What is the band gap of CsCdInTe₃? It is around 1.78 eV.

CsCuCe₂S₆ is a semiconductor. Its band gap is 2.0 eV.

CsPb₂Br₅ exhibits a band gap of around 3.4 eV.

Eg(Cs2SnCl5.6Br0.4) = 3.87 eV.